## RhF4 (Fdd2, powder)
Measured results
unit cell: a = 9.71 Å

## USi2Ru2 (I4/mmm)
Measured results
unit cell: a = 4.142 Å, c = 9.559 Å, 16.40 Å³ per atom